Table 1. Energy gap of some solids
Material	Eg (eV)
Bi2Rb	0
BiZn2VO6	2.4
Mg3Sb1.5Bi0.5	0.28
Cs2SnI5.28Br0.72	1.29
CsHgBr3	3.0
Cs3Bi1.6Sb0.4Br9	2.52
Mo6S3Br6	1.64
magnesium bromide	8.2
AsSBr	2.5
CsPb2Cl1.77Br3.23	3.91